Nb3In is a metal (E_g = 0 eV). NbS2Cl2 exhibits a gap of 1.89 eV.